Band gap
- Sm4GaSbS9: 2.23 eV
- Ga0.832In0.168As0.134Sb0.866: 0.56 eV
- SrRu4Sb12: 0 eV
- Sr3AlSb3: 0.7 eV
- Mg3Sb1.2Bi0.8: 0.24 eV
- palladium antimonide: 0 eV
- Ca2InSbO6: 4.5 eV
- Sb2Se1.5Te1.5: 0.09 eV
- GaAs0.5Sb0.5: 0.81 eV
- LaCuSb2: 0 eV